Gap
- Bi1.5Sb0.5Te1.7Se1.3: 0.24 eV
- bismuth oxide bromide: 2.75 eV
- SBT (SrBi2Ta2O9): 4.0 eV
- BaFMgBi: 0.9 eV